The band gap of Mn3Sn is 0 eV, as it is metallic.

The band gap in Cs2SnI3.18Br2.82 amounts to around 1.52 eV.